Table 3. Band gap of some solids
Material	$E_g$ (eV)
CsCuTeS3	2.15
Sm4GaSbS9	2.23
HgBi2S4	1.41
KSb5S8	1.82
Nd4(GeS4)3	2.62
thallium indium sulfide (TlInS2)	2.2
GeS0.63Se0.37	1.42
PbSnS2	1.05
Tl3AsS4	1.8
KMo6S8	0